Some typical values of the forbidden gap are 0.64 eV for Ca5In2Sb6, 0.95 eV for CuInTe2, 1.35 eV for In2Se3 (R3m), 4.28 eV for Ba2InO3F, 0.7 eV for InN, 2.8 eV for Ba3In2O6, 1.92 eV for Ba2InSbSe5, 1.9 eV for AgInS2 (chalcopyrite), 1.9 eV for Ga1.04In0.96P2 and 1.45 eV for HgIn2Se4.